For Sr₂TiO₄, E_g = 3.52 eV.

E_g(Sr₃SbN) = 1.15 eV.

For Sr₃V₂O₈, the band gap is 3.75 eV.

Another example is Sr₂SnS₃F₂, with a band gap of approximately 3.06 eV.

With a band gap of 2.08 eV, Ag₂SrSiS₄ is a semiconductor.

Sr₃Sc₂Cu₂Se₂O₅ possesses a band gap of around 2.9 eV.

How wide is the band gap in KSr₄B₃O₉? It's about 3.91 eV.

Sr₂ScO₃F is an insulator with a band gap of around 5.38 eV.

Take the band gap of Sr₂MgWO₆ to be about 3.6 eV.

Take the band gap of SrPbO₃ to be about 1.76 eV.